| Crystal | Eg (eV) |
|---|---|
| Cs2SnGeBr6 | 1.9 |
| Ho(FeGe)2 | 0 |
| LaPt4Ge12 | 0 |
| magnesium metagermanate (MgGeO3) | 5.68 |